Co2MnGe is a metallic conductor, and has no forbidden gap. CoGeTe is known to have a forbidden gap of 0.6 eV. Take the forbidden gap of hafnium nitride chloride (HfNCl) to be around 3.5 eV. La3Se4Cl is known to have a forbidden gap of 1.75 eV. Cs2SnCl2.97Br3.03 is known to have a forbidden gap of around 3.59 eV. The valence and conduction bands of cesium nickel trichloride (CsNiCl3) are separated by 3.51 eV.